The energy gap is 1.79 eV for Tl0.8In0.8Sn0.2Se2, 3.1 eV for Na2ZnSnS4, 2.83 eV for BiSnSbO6 and 0 eV for Ca3Co4Sn13.